MnNi2Sn (Fm-3m): volume compressibility (fractional volume decrease per unit pressure) at zero pressure by measurement -> value 8.64 10^-3 GPa^-1
ZnCO3 (R-3c, powder): Mean linear compressibility of the hexagonal c axis, -d(c/c0)/dP, from 0 to about 8 GPa at room temperature (positive means c shrinks under pressure); first of two runs by measurement -> value 4.07 10^-3 GPa^-1
Y2O3 (Ia-3, powder): Linear compressibility of the cubic lattice constant, -(1/a)(da/dP), at zero pressure, from data up to 12 GPa; positive means a shrinks under pressure (uncertainty 0.5) by measurement -> value 2.3 10^-3 GPa^-1
ScBO3 (R-3c, powder, along a): Linear compressibility of the hexagonal a axis under hydrostatic pressure, -(1/a)(da/dP) at ambient pressure, from a Murnaghan fit over 0-18.1 GPa; positive means the axis shortens as pressure rises by measurement -> value 1.13 10^-3 GPa^-1
Y2O3 (Ia-3, nanostructure): Linear compressibility of the cubic lattice constant, -(1/a)(da/dP), at zero pressure in 37 nm particles, from data up to 12 GPa; positive means a shrinks under pressure (uncertainty 0.5) by measurement -> value 2.5 10^-3 GPa^-1